Experimental results

compound	value (experimental) [1e-5 1/K]
ZnO (Fm-3m, powder): Zero-pressure limit of the volume thermal expansion coefficient of compressed rock-salt ZnO, taken as constant over 300-1273 K, from a Birch-Murnaghan fit to cell volumes measured at about 3-10 GPa (B0 = 191 GPa, B' fixed at 3.54, dB/dT = -0.048 GPa/K). Positive means expansion on heating; uncertainty 0.2e-5 per K	5.2
SnO2 (P42/mnm, 300 to 1300 K): Volume thermal expansion coefficient of the cubic high-pressure phase of SnO2 (Pa-3, the modified fluorite form, not ideal Fm-3m fluorite), at 25 GPa and up to 1300 K, from P-V-T data; uncertainty ±0.7e-5 1/K. It is the cubic phase's own value under pressure, not a difference from rutile	1.7